C8Cs is a metal ($E_g$ = 0 eV).

Cs2MnP2Se6 ($E_g$ = 2.19 eV) is a semiconductor.

Cs2Sn0.25Ti0.75Br6 is a semiconductor. Its energy gap is about 1.81 eV.

The energy gap of CsHgGdSe3 is 2.54 eV.